The valence and conduction bands of Li5AlSe4 are separated by around 3.65 eV.

For uranium trialuminide (UAl3), the band gap is zero.

Lutetium aluminum garnet (Lu3Al5O12) (Eg = 7.0 eV) is an insulator.

For tantalum trialuminide (TaAl3), the band gap is zero.